Measured properties

Measurements on TiNi1.058Sn (F-43m, doped, half-Heusler, 300 K) yield a unit cell of a = 5.936 Å. By experiment, one obtains for HPbIO (Pnma) a unit cell of a = 7.824 Å, b = 4.211 Å, c = 10.472 Å, 21.56 Å³ per atom. Measurements on B2O3 (P3121) yield a unit cell of a = 4.336 Å, c = 8.34 Å, 9.05 Å³ per atom. By experiment, one obtains for NaSi0.9Ge0.1 (C2/c) a unit cell of a = 12.19 Å, b = 6.58 Å, c = 11.17 Å. By experiment, one obtains for SrCrP2O7 (P21/c, 293 K) a unit cell of 12.87 Å³ per atom. By experiment, one obtains for HfSiO4 (I41/amd, ceramic, zircon-type tetragonal, 300 K) a unit cell of a = 6.571 Å, c = 5.972 Å. By experiment, one obtains for C5H10O3N2 (P212121, 12 K) a unit cell of a = 7.454 Å, b = 9.492 Å, c = 9.729 Å, 8.60 Å³ per atom. Measurements on La2MnCoO6 (P21/c, polycrystal, 295 K) yield a unit cell of a = 5.526 Å, b = 5.485 Å. By experiment, one obtains for ErAl20V2 (Fd-3m) a unit cell of a = 14.518 Å, 16.63 Å³ per atom. By experiment, one obtains for CsVCl3 (P63/mmc) a unit cell of a = 7.187 Å, c = 5.989 Å, 26.79 Å³ per atom. By experiment, one obtains for DyH9C4N2O8 (Pca21, 290 K) a unit cell of a = 18.331 Å, b = 6.596 Å, c = 7.599 Å, 9.57 Å³ per atom. Measurements on Rb2SiF6 (Fm-3m, powder) yield a unit cell of a = 8.44 Å.